Ba(CuSe)2 is a semiconductor. Its band gap is 1.63 eV.

Cu2GeS2.4Se0.6 has a 1.57 eV band gap.

SrCuO2 (Eg = 1.42 eV) is a semiconductor.

With a band gap of around 2.57 eV, CuLa3GeS7 is a semiconductor.

LaCuSb2 has a band gap of 0 eV. It is a metal.

The valence and conduction bands of CuGe2P3 are separated by about 0.9 eV.

Cu2CdGeS4 is characterized by a band gap of 2.05 eV.

What is the band gap of NaCu2O2? It is about 2.25 eV.

The band gap in Ti0.99Cu0.01O2 amounts to about 3.08 eV.

The band gap of NdCuTeO is around 2.26 eV.